The band gap of LaPd3 is 0 eV, as it is metallic. The accepted value for the band gap of PdPS is approximately 1.4 eV. Ce3PdIn11 is a metal, with no band gap. Ta3Pb has no band gap: it is a metal. Another example is Li2PbGeS4, with a band gap of 2.41 eV. CsPbBr0.9Cl2.1 has a 2.72 eV band gap.